Co2CrAl is a metal ($E_g$ = 0 eV).

The conduction band of CrNbO4 lies about 2.39 eV above its valence band.

The conduction band of CrTaO4 lies approximately 2.82 eV above its valence band.

CrSb2 has a band gap of around 0.16 eV.

The valence and conduction bands of AgCrO2 are separated by 1.68 eV.

The band gap of Cr7C3 is 0 eV, as it is metallic.